Reported measurements

As measured, CaSb10S6O10 (C2/c) is found to have a unit cell of 19.86 Å³ per atom.
Ce2Rh2Ga (Cmce, orthorhombic La2Ni3-type, 300 K) was studied experimentally, and its unit cell equals a = 5.845 Å, b = 9.573 Å, c = 7.496 Å.
Ge0.75Sn0.25Sb2Te4 (R-3m, 21R layered trigonal, hexagonal setting) was studied experimentally, and its unit cell equals a = 4.25 Å, c = 41.299 Å.
TlBiP2Se6 (P21/c, 273 K) was studied experimentally, and its unit cell equals 26.36 Å³ per atom.